## Pb0.7Sn0.3Se (Fm-3m, 4.2 K)
Measured results
electron mass: 0.056 m_e

## CdO (Fm-3m, film, rocksalt (fcc))
Measured results
electron mass: 0.17 m_e